[measured] Mn3Ge (P63/mmc, in the basal plane): Residual weak ferromagnetic moment per formula unit, field in the ab plane, of the triangular antiferromagnet with excess Mn on Ge sites, Mn3.18Ge (approximate; the net moment itself, not a change): value = 20 1e-3 muB per formula unit